AgIn5Te8 (alloy)
Band gap: 0.99 eV

Sr2CaTeO6
Band gap: 3.75 eV

CuTeBr
Band gap: 1.4 eV

Ba3Ge2O4Te3
Band gap: 2.08 eV

Ge8Sb2Te11
Band gap: 0.58 eV

rubidium hexaiodotellurate(IV) (Rb2TeI6)
Band gap: 1.43 eV

Bi2Te2Se
Band gap: 0.3 eV

TeI (α)
Band gap: 1.32 eV

cadmium(II) telluride (CdTe)
Band gap: 1.48 eV

Cd0.9432Zn0.0568Te
Band gap: 1.55 eV